Nd4Se3O4's band gap is 1.87 eV.

The band gap of TaSe3 is 0 eV, as it is metallic.

How wide is the band gap in Cd5Te4Se? It's 1.43 eV.

Another example is MnGa2Se4, with a band gap of 2.5 eV.

The band gap of NaInS0.5Se1.5 is approximately 2.48 eV.

Sc2Se3 (Eg = 2.13 eV) is a semiconductor.

Cu2ZnGeSe4 is known to have a band gap of around 1.63 eV.

The band gap is 4.42 eV in Zn4B6O12Se, against 0.28 eV in Pb0.88Ge0.12Se.

Another example is CdSe, with a band gap of 1.74 eV.